The band gap is 3.1 eV for Bi3TiNbO9, 0 eV for CoBi3, 0 eV for La4Bi3, 0.14 eV for BiI, 1.6 eV for KBiFe2O5 and 0.8 eV for BiCuSeO.